| Crystal | $E_g$ (eV) |
|---|---|
| InAs0.76P0.24 | 0.61 |
| AsI3(S8)3 | 2.31 |
| AuGa2 | 0 |
| Au2Al | 0 |
| Nb3Au | 0 |
| rubidium tetrachloroaurate | 2.37 |
| AuPb2 | 0 |
| caesium auride | 2.5 |
| gold monoselenide (AuSe) | 0.6 |
| Cs3AuP2Se8 | 2.24 |